Measured properties

When Sc5Co2In4 (Pbam, 296 K) is measured, the unit cell is a = 17.34 Å, b = 7.59 Å, c = 3.31 Å.
Researchers measured CuCr1.3Ti0.7Se4 (Fd-3m, 293 K) and found that its unit cell is a = 10.42 Å.
Researchers measured Ba2BO3Br (P-3m1) and found that its unit cell is a = 5.52 Å, c = 11.02 Å.
Researchers measured Ti0.667Nb0.667Ta0.667FeC (P63/mmc, 211 MAX phase, hexagonal) and found that its unit cell is a = 3.09 Å, c = 13.68 Å.
When Rb2MnF6 (Fm-3m, powder) is measured, the unit cell is a = 8.53 Å.
Researchers measured RbCr5S8 (C2/m) and found that its unit cell is 18.4 Å³ per atom.
When C5H9O3N3 (P21/c, 173 K) is measured, the unit cell is 9.5 Å³ per atom.
Researchers measured LuFe2Ge2 (I4/mmm, powder) and found that its unit cell is a = 3.91 Å, c = 10.34 Å.
When La0.9Sr0.1TiO3 (Pnma) is measured, the unit cell is a = 5.58 Å.
Researchers measured C13H6S4 (P-1, 113 K) and found that its unit cell is 12.9 Å³ per atom.
When Ce5Ge2Rh (Pnma) is measured, the unit cell is a = 12.34 Å, b = 8.93 Å, c = 7.99 Å, 27.5 Å³ per atom.
When GaSe (P-6m2) is measured, the unit cell is a = 3.75 Å.
When WO3 (Pnma) is measured, the unit cell is a = 7.57 Å, b = 7.34 Å, c = 7.75 Å, 13.5 Å³ per atom.
When MgC24N2F20 (P-1, 100 K) is measured, the unit cell is 12.5 Å³ per atom.
When K2TeS3 (P21/c, 293 K) is measured, the unit cell is a = 6.36 Å.
When YbTl (Pm-3m) is measured, the unit cell is a = 3.83 Å, 28.0 Å³ per atom.